Table 9. Forbidden gap of some solids
Material	Eg (eV)
ZnSiAs₂	1.7
PrOs₄As₁₂	0
As	0.3
Ba₂As₂Se₅	1.45